| Compound | Band gap (eV) |
|---|---|
| Bi2ZnOB2O6 | 3.03 |
| zinc iron oxide (ZnFe2O4) | 1.9 |
| Ca2FeOsO6 | 1.2 |
| tetrapotassium hexaniobate | 3.3 |